composition & method & value [eV] \\
\hline
C (Fd-3m): Photon energy of the zero-phonon line of the optical absorption band (2.5 to 2.56 eV) that dilute Ni adds to diamond, from a centre of tetrahedral symmetry & experiment & 2.51 \\
GaP (F-43m): Bowing parameter c of the indirect (X) band gap of GaP1-xSbx, the same at 10 and 300 K; positive means the gap lies c·x(1-x) below the straight line from GaP to GaSb & experiment & 2.06 \\